The forbidden gap is 0 eV for Li2Pt3B, 3.7 eV for LiLaMgWO6, 4.65 eV for Li2GeTeO6, 0.7 eV for trilithium bismuthide (Li3Bi), 0 eV for CaLiAu, 4.09 eV for LiNb0.3Ta0.7O3, 6.1 eV for lithium iodide, 4.0 eV for lithium indium oxide, 1.2 eV for lithium manganese oxide and 1.19 eV for Li3CaMnN3.